Cs3Sb0.48Bi1.52Cl9 is characterized by a band gap of around 2.88 eV. BaBiBS4 is a semiconductor with a band gap of around 2.34 eV. The band gap of LiTa3(Bi2O7)2 is 3.5 eV. GdV2BiO8's band gap is 2.6 eV. BiOBr0.625I0.375 is characterized by a band gap of 1.84 eV. For Na3BiO4, the band gap is around 2.61 eV.